Cr₅B₃
Bandgap: 0 eV

CrFeO₃
Bandgap: 1.67 eV

CuSnCrS₄
Bandgap: 0.9 eV

CuCr₂Se₄
Bandgap: 0 eV

CrAs
Bandgap: 0 eV

CrTe
Bandgap: 0 eV